{"formula": "Ba2Co4Gd2O11 (Pmmm, of the Co moments, down to 2 K, by SQUID magnetometry, on a detwinned single crystal, for Co)", "source": "experimental", "magnetic order": "antiferromagnetic"}
{"formula": "HoN (Fm-3m, at 1.3 K, by neutron diffraction)", "source": "experimental", "magnetic order": "ferromagnetic"}
{"formula": "CaFe2As2 (I4/mmm, in stripes that alternate between layers, in an orthorhombic phase, at 10 K, by neutron diffraction, on a single crystal)", "source": "experimental", "magnetic order": "antiferromagnetic"}
{"formula": "PdSb2U (P4/nmm)", "source": "experimental", "magnetic order": "antiferromagnetic"}
{"formula": "GdFeO3 (Pnma, orthorhombic perovskite)", "source": "experimental", "magnetic order": "antiferromagnetic"}
{"formula": "EuCo0.36Ni1.64As2 (I4/mmm, ThCr2Si2-type collapsed tetragonal, 5 K)", "source": "experimental", "magnetic order": "antiferromagnetic"}
{"formula": "HoGa2 (P6/mmm, in a collinear pattern, by neutron diffraction, on a powder, at low temperature)", "source": "experimental", "magnetic order": "antiferromagnetic"}
{"formula": "DyNiSi2 (Cmcm, of the Dy moments, by magnetic measurements, on a polycrystal, at low temperature, for Dy)", "source": "experimental", "magnetic order": "antiferromagnetic"}
{"formula": "KCoF3 (Pm-3m, in a G-type pattern, at low temperature)", "source": "experimental", "magnetic order": "antiferromagnetic"}
{"formula": "Eu2CuO4 (I4/mmm, of the Cu moments, in a non-collinear pattern, for Cu)", "source": "experimental", "magnetic order": "antiferromagnetic"}
{"formula": "Co3NiNb2O9 (P-3c1, powder, trigonal Co4Nb2O9 type, 1.7 K)", "source": "experimental", "magnetic order": "antiferromagnetic"}
{"formula": "USb2 (P4/nmm, with k = (0, 0, 1/2), by neutron diffraction, on a single crystal)", "source": "experimental", "magnetic order": "antiferromagnetic"}